Laboratory data

Si (Fd-3m, 300 K) | experimental | thermal conductivity of the isotopically enriched crystal 155 W/(m K)